Measured properties

composition	unit cell (measured)
Hf(MoO4)2 (C2/c, powder)	a = 11.414 Å, b = 7.91 Å, c = 7.439 Å
Ba5Ho8Zn4O21 (I4/m)	a = 13.766 Å, c = 5.707 Å, 14.23 Å³ per atom
Zr5Pb3 (P63/mcm)	a = 8.529 Å, c = 5.852 Å, 23.04 Å³ per atom
ErNi2B2C (I4/mmm, powder)	c = 10.558 Å